CsGeB3O7 possesses a gap of 5.76 eV. What is the gap of Au5Al2? It has none, as it is a metal. UAu2Al is a metallic conductor, and has no gap. PdAuScAl has no gap: it is a metal. UAu2In is a metal, with no gap. The gap of gold dialuminide is 0 eV, as it is metallic. The gap of LuAu is 0 eV, as it is metallic. The valence and conduction bands of RbPAuSe3 are separated by 1.95 eV. UPt4Au has a gap of 0 eV. It is a metal. Another example is AuTeI, with a gap of around 0.9 eV.